Table 8. Forbidden gap of some solids
Material	E_g (eV)
Ca₅(PO₄)₂(SiO₄)	5.16
YbAlO₃	5.0
CsIO₃	4.2
Ba₂InO₃F	4.28